Cs₂PbI₂Cl₂
Band gap: 3.04 eV

Hg₃Te₂Cl₂
Band gap: 2.63 eV